NdInO₃ has a bandgap of 4.13 eV. BaCu₃InS₄ exhibits a bandgap of approximately 2.02 eV. The bandgap of Pd₂HfIn is 0 eV, as it is metallic. What is the bandgap of Ba3Sc0.5In1.5O5Cu2S2? It is about 2.09 eV. For YbInCu₄, the bandgap is zero. How wide is the bandgap in In₂FeS₄? It's 1.38 eV. CuIn₅Se₈ (E_g = 1.32 eV) is a semiconductor. Consider Zn₃In₂S₆, which has a bandgap of 2.81 eV. Eu₃In₂P₄ has a 0.5 eV bandgap. Take the bandgap of Ga0.832In0.168As0.134Sb0.866 to be about 0.56 eV.